Measured properties

composition	melting point (measured) [K]
Rb3Bi (Fm-3m)	915
CsGaS2 (C2/c, roughly, by thermal analysis)	1370
NdB6 (Pm-3m)	2883
CaAl2Si2O8 (P-1)	1823
Ho2O3 (P63/mmc)	2688
Na2MoO4 (P63/mmc)	960
AlBr3 (P21/c)	370.6
TiCo2Sn (Fm-3m)	1720
TlF (P4/nmm)	600
LiTaO3 (R-3c)	1917
MnCuAs (Pnma, polycrystal)	1223
C7H8N2O2 (Cc, powder)	405
Tm2O3 (P63/mmc)	2683
BaGa4Se7 (Pc)	1293
C9H5F3MoO3 (P1)	426
IrSi (Pnma)	1980
K2NaAlF6 (Fm-3m)	1227
Ag8SnSe6 (F-43m)	1015
Li4H4Rh (I4/m)	858
GdS1.007O0.015 (Fm-3m)	2633
BaPt2 (Fd-3m)	2093
KN3 (I4/mcm)	623
LaNi5 (P6/mmm, polycrystal)	1634
Ar (Fm-3m, at the triple point)	83.8
DyS (Fm-3m)	2633
MnSi (P213)	1543
SiO2 (Fd-3m)	1999
CuI (Fm-3m, powder)	868.4
Sr2Sn (Pnma)	1568
Dy26Ru8In9 (P4/mbm, polycrystal)	1319
K3NdI6 (Fm-3m)	805
Tl3AsSe3 (R3m)	584